| Compound | Gap (eV) |
|---|---|
| silver(I) arsenate | 1.55 |
| K2SnAs2S6 | 1.89 |
| arsenic | 0.3 |
| Cs3BAs2 | 1.8 |